Table 1. Band gap of some solids
Material	Eg (eV)
Hf3Ge	0
Ba4Hf1.056Zr2.944S12	1.88
HfOsP	0
hafnium(IV) selenide (HfSe2)	1.13
BaHfN2	2.17
NaHfCuSe3	1.3